formula	value (measured) [% of Mg sites replaced by Sc]
MgB2 (P6/mmm): Sc-rich edge of the miscibility gap in Mg1-xScxB2: samples are phase-separated from about 2% Sc up to this nominal share (±1), and form a solid solution again from there to 27% (reacted at 950-1280 °C)	12